The band gap is 1.48 eV for CdTe, 3.76 eV for Li2CdSiS4, 3.2 eV for CeO2, 2.0 eV for Ce2S3, 0 eV for CeOs2 and 0 eV for CeIr2B2.